Reported measurements

## CeTe (Fm-3m)
Experimental results
Néel temperature: 2.2 K

## YFeO3 (Pnma)
Experimental results
Néel temperature: 640 K